The band gap of KSrPS4 is about 3.92 eV. For OsS2, E_g = 2.0 eV. Take the band gap of B2S3 to be approximately 3.7 eV. The accepted value for the band gap of AgBi(PS3)2 is 1.7 eV. Going from Tl4GeS4 to Ba3GeS5, the band gap rises from 2.1 eV to 3.0 eV.